Experimental results

composition & method & elastic constant C66 [GPa] \\
\hline
Mg2SiO4 (Imma) & experiment & 98 \\